The band gap in Li2SrSiS4 amounts to approximately 3.94 eV.

With a band gap of approximately 2.23 eV, NaAsS2 is a semiconductor.

The valence and conduction bands of Cu2MgSn3S8 are separated by around 1.65 eV.

Sr2SnS5 ($E_g$ = 2.38 eV) is a semiconductor.

Nickel(II) sulfide (NiS) is known to have a band gap of approximately 0.15 eV.

Zr0.2Ti0.8S3 is known to have a band gap of 1.19 eV.